The band gap in Ba(CuSe)₂ amounts to 1.63 eV.

BaV₂SeO₈ has a band gap of about 2.13 eV.

What is the band gap of BaO₃Os? It has none, as it is a metal.

For Ba₂B₅O₉Cl, Eg = 6.56 eV.

The accepted value for the band gap of Ba₃SiSe₅ is around 2.58 eV.

BaGe₂'s band gap is around 1.0 eV.